Hf2Rh has no band gap: it is a metal.

What is the band gap of BaHf0.45Zr0.55S3? It is 1.88 eV.